Experimental results

compound & method & value [meV/kbar] \\
\hline
CdTe (F-43m, 14 K): Linear hydrostatic pressure coefficient of the direct band gap, dE/dP at zero pressure, from the bound-exciton photoluminescence line: the term alpha in E(P) = E(0) + alpha*P + beta*P^2 fitted over 0-30 kbar at 14 K (positive: the gap widens under pressure) & experiment & 7.85 \\
SnS (Pnma, 295 K): Pressure coefficient dE/dP of the indirect gap of SnS (1.076 eV) for light polarized along the authors' in-plane a axis, under pressure up to 40 kbar rather than biaxial strain; negative means compression narrows the gap & experiment & -5.6 \\
AlSb (F-43m): Approximate hydrostatic pressure coefficient of the Te donor's binding energy below the conduction band in AlSb, taken from its 1s to 2p± line at liquid-helium temperature; negative means the level becomes shallower on compression & experiment & -0.13 \\
Ge0.908Sn0.092 (Fd-3m, diamond-type random alloy, 300 K): effective absorption edge from alpha squared extrapolation, near direct Gamma gap & experiment & 12.5 \\
CsBr (Pm-3m, 9 K): Hydrostatic pressure coefficient of the A exciton (valence band to s-like conduction band, 6.994 eV) with level repulsion removed, from a three-level fit to energies measured over 0-7 kbar at 9 K; positive means a shift to higher energy & experiment & 19.5 \\
ZnSe (F-43m, film): Linear hydrostatic pressure coefficient dE/dP of the free-exciton line (direct band gap) of epitaxial ZnSe (positive: the gap widens under compression) & experiment & 6.6 \\